Table 9. Band gap of some solids
Material	E_g (eV)
LaI3	3.3
Cs2Au2I6	1.31
Cs2TiI6	1.02
SbSI	1.84
SbI3	2.3
TlSn2I5	2.14